The valence and conduction bands of CaSe are separated by 3.85 eV. KAgPSe3 exhibits a band gap of about 2.39 eV. BaBiSe3 is a semiconductor with a band gap of about 0.9 eV. The valence and conduction bands of BaIn2Se4 are separated by around 2.62 eV. Take the band gap of GaNb4Se8 to be 0.12 eV. Take the band gap of CsCdDySe3 to be approximately 2.57 eV. The valence and conduction bands of SnS1.88Se0.12 are separated by 2.01 eV. Ba2BiInSe5's band gap is about 1.4 eV. Ga0.85In0.15Se possesses a band gap of approximately 1.89 eV. The band gap in Al0.08In1.92Se3 amounts to around 1.8 eV.